Some typical values of the forbidden gap are 0 eV for MnFeCoGe, 3.38 eV for Cs2CdGe3S8, 0.79 eV for Mg2Ge0.2Si0.8 and 0 eV for Ge10Rh4Y5.